The gap of cadmium metal (Cd) is 0 eV, as it is metallic.

Cd(SbO3)2's gap is 3.48 eV.